## La3Ni2B2N2.92 (I4/mmm, 295 K)
Experimental results
resistivity: 60 μΩ cm

## CoAs (Pnma, 295 K)
Experimental results
resistivity: 60 μΩ cm

## CoNi2S4 (Fd-3m, 295 K)
Experimental results
resistivity: 400 μΩ cm

## Ca3Ir4Sn13 (Pm-3n, 300 K)
Experimental results
resistivity: 120 μΩ cm

## Nb3Ge (Pm-3n, 295 K)
Experimental results
resistivity: 80 μΩ cm

## NiSi2 (Fm-3m, 295 K)
Experimental results
resistivity: 50 μΩ cm

## LuGeAu (P63mc, polycrystal, 300 K)
Experimental results
resistivity: 90 μΩ cm

## Ni3B (Pnma, 295 K)
Experimental results
resistivity: 21 μΩ cm

## Fe (Im-3m, polycrystal, 293 K)
Experimental results
resistivity: 9.6 μΩ cm

## Ni3Si (Pm-3m, 295 K)
Experimental results
resistivity: 90 μΩ cm

## LaAlGe (I41md, body-centred tetragonal, LaPtSi type, 300 K)
Experimental results
resistivity: 68 μΩ cm

## Co9S8 (Fm-3m, polycrystal, 300 K)
Experimental results
resistivity: 80 μΩ cm

## EuFe2P2 (I4/mmm, polycrystal, 295 K)
Experimental results
resistivity: 150 μΩ cm

## Zn (P63/mmc, along c, at 273 K, on a single crystal)
Experimental results
resistivity: 5.6 μΩ cm

## Fe5SiB2 (I4/mcm, polycrystal, 295 K)
Experimental results
resistivity: 120 μΩ cm

## Na (Im-3m, polycrystal, 293 K)
Experimental results
resistivity: 4.8 μΩ cm